The band gap of CsGaSnS₄ is 3.02 eV. Ag1.5Cu1.5PS4 has a band gap of around 2.37 eV. The band gap of CsCuCe₂S₆ is 2.0 eV. The band gap of KBiS₂ (alloy) is about 1.23 eV.